Ce3Sb4Au3 is a narrow-gap material. Its band gap is 0.07 eV. What is the band gap of cerium dialuminide (CeAl2)? It has none, as it is a metal.